Measured properties

composition & method & value [x 10^-3 (relative volume change)] \\
\hline
Fe (Im-3m): Spontaneous volume magnetostriction of bcc Fe, (V ferromagnetic - V paramagnetic)/V paramagnetic, positive when ferromagnetic order expands the crystal; the larger of Ridley and Stuart's two values (published values disagree in size and sign) & experiment & 7.5 \\